Table 4. Band-gap energy of some solids
Material	Eg (eV)
KY(WO4)2	4.3
La3Ga5.5Nb0.5O14	3.95
yttrium aluminium garnet	6.5
uranium dioxide	2.1